Bandgap
- Ag₃SbS₃: 1.8 eV
- Eu(CdSb)₂: 0.52 eV